Experimental results

| composition | order-disorder temperature [K], lab-measured |
|---|---|
| VNi3 (I4/mmm) | 1320 |